The valence and conduction bands of vanadyl molybdate are separated by about 1.6 eV. The valence and conduction bands of CuAl0.75Ga0.25O2 are separated by 3.17 eV. Ba₅Nb₄O₁₅ possesses an energy gap of 3.8 eV. The accepted value for the energy gap of NaYbO₂ is approximately 4.5 eV. For Lu₃NbO₇, the energy gap is around 3.8 eV. Neodymium(II) oxide (NdO) has an energy gap of 0 eV. It is a metal.